C18H42Bi2I9N3
Energy gap: 2.02 eV

Pb2.8SBr1.8I1.9
Energy gap: 2.29 eV

InI3 (P21/c)
Energy gap: 2.71 eV

BiSeI
Energy gap: 1.32 eV

BiOBr0.125I0.875
Energy gap: 1.75 eV

Pb5S2I6
Energy gap: 1.8 eV